| Crystal | $E_g$ (eV) |
|---|---|
| germanium diiodide | 2.59 |
| Ag2BaGeSe4 | 1.57 |
| La5Ge3 | 0 |
| Cu6Ge6O18 | 3.47 |